YCu2 has a band gap of 0 eV. It is a metal. LaCuGa3 has no band gap: it is a metal. For CuCo2S4, the band gap is zero. The valence and conduction bands of Cu2WS4 are separated by 2.1 eV.